$E_g$(YMn2O5) = 1.21 eV. YFeO3 is a semiconductor. Its band gap is approximately 2.6 eV. The band gap in Xe amounts to approximately 9.3 eV. MoWS4 is known to have a band gap of 1.4 eV. Sr2WO5 has a 4.0 eV band gap. WSe2 is a semiconductor with a band gap of 1.2 eV.